For ZrSSe, the energy gap is around 1.46 eV. Ti0.25Zr0.75 has no energy gap: it is a metal. The energy gap of BaZr0.84Fe0.16O3 is about 3.0 eV. The energy gap of ZrRhSi is 0 eV, as it is metallic. Tc₂Zr is a metal, with no energy gap. Consider ZrGeTe₄, which has an energy gap of 0.5 eV. GeZr₃ is a metallic conductor, and has no energy gap. With an energy gap of 1.89 eV, BaHf0.365Zr0.635S3 is a semiconductor. The energy gap is 4.0 eV in ZrW₂O₈, against 1.09 eV in EuZrS₃.